K6Sb12O18(SbS3)2 has a 2.25 eV band gap. Take the band gap of K3Sm(AsS4)2 to be about 2.2 eV.